Band gap
- CsPbBr0.3Cl2.7: 2.86 eV
- CsSnCl0.3Br2.7: 1.87 eV
- CsAgCl₂: 4.17 eV
- Cs₂Hg₆S₇: 1.63 eV